Some typical values of the band gap are 2.3 eV for CaSnN2, 2.53 eV for C16H24Cl4CuN2, 1.5 eV for YN, 4.68 eV for Sr2Si5N8, 0 eV for CeN, 2.0 eV for Li0.02Mg0.99Zr0.99N2, 3.14 eV for NaNO2, 4.9 eV for BeGeN2, 0.94 eV for Ca5Bi2(NH)2 and 1.55 eV for Ca3N2.